LaRh5 has no bandgap: it is a metal.

Lanthanum tristannide (LaSn3) is a metallic conductor, and has no bandgap.

What is the bandgap of lanthanum tetraboride? It has none, as it is a metal.

Another example is La2MoO6, with a bandgap of about 3.65 eV.

La3In has a bandgap of 0 eV. It is a metal.

La3Pt4 has no bandgap: it is a metal.